The bandgap of Bi4Cl3IO4 is around 2.24 eV.

Another example is Ba2BiInS5, with a bandgap of approximately 1.55 eV.

For Bi2TeSe2, the bandgap is about 0.25 eV.

Mg3Sb1.4Bi0.6 exhibits a bandgap of about 0.27 eV.